The band gap in Ga0.2In0.8Sb amounts to 0.23 eV. The band gap of TlInSe2 is approximately 1.21 eV. InAs0.81P0.19 and In2Cu0.9AgTe4 have band gaps of 0.56 and 0.89 eV, respectively.